Si6O3H6 exhibits a forbidden gap of 2.6 eV.

It takes 4.9 eV to lift an electron across the forbidden gap of BaZr0.9999Bi0.0001O3.

What is the forbidden gap of Te2V2O9? It is about 2.0 eV.

The forbidden gap in Mg3(VO4)2 amounts to 3.85 eV.

Bi2GaNbO7 is characterized by a forbidden gap of around 2.75 eV.

The valence and conduction bands of LaMg0.6667Ta0.3333O3 are separated by 4.6 eV.